InP (F-43m): Change in the E0 + Delta_SO transition energy (spin-orbit split-off valence band to conduction band, not the fundamental gap) of InP1-xBix per 1% of P atoms replaced by Bi, for x up to 0.034 (negative: the energy falls as Bi is added) | measured | value -13 meV per % Bi
GaSb (F-43m, film, 300 K): Approximate decrease of the 300 K band gap of GaSb1-xBix per 1% of Sb atoms replaced by Bi, linear for x up to 0.096, in layers coherently strained to GaSb(001) (positive means the gap narrows) | measured | value 35 meV per % Bi